Going from CsLi0.2W1.8O6 to yttrium indium oxide (YInO3), the band gap rises from 3.5 eV to 3.8 eV.

Mn(SbO2)2 is characterized by a band gap of approximately 2.65 eV.

Potassium dihydrogen phosphate is an insulator whose band gap is 7.0 eV.